Band gap
- Ga0.917In0.083As0.079Sb0.921: 0.62 eV
- cobalt gallate: 3.55 eV
- gallium monosulfide (GaS): 2.5 eV
- Gd3Sc2Ga3O12: 6.4 eV
- CoGa3: 0 eV
- gallium antimonide: 0.7 eV
- Y3GaO6: 5.49 eV
- YGa2: 0 eV
- La3GaS5O: 2.3 eV
- Sr2GaO3CuS: 2.43 eV